RuS1.95
Energy gap: 1.36 eV

Pb9Sb22S42
Energy gap: 1.48 eV

Pb3Sb8S15
Energy gap: 1.6 eV

CoSbS
Energy gap: 0.69 eV

ZnTm2S4
Energy gap: 3.6 eV

Zn3(PS4)2
Energy gap: 3.3 eV